Band gap
- SrLaCuS3: 1.86 eV
- La3In: 0 eV